How wide is the gap in Ag₈SiSe₆? It's 0.97 eV.

The gap is 2.39 eV in KAgPSe₃, against 1.63 eV in CsAgSe₄.

Consider Sr₃Sc₂Ag₂Se₂O₅, which has a gap of 2.4 eV.

It takes 1.8 eV to lift an electron across the gap of silver selenogallate.

For AgAsSe₂, Eg = 0.9 eV.

AgGaSiSe₄ exhibits a gap of approximately 2.63 eV.

Ag₂SnSe₃ (Eg = 0.81 eV) is a semiconductor.

Consider Cs₂TiAg₂S₄, which has a gap of approximately 2.44 eV.

AgCdAsS₃ (Eg = 2.2 eV) is a semiconductor.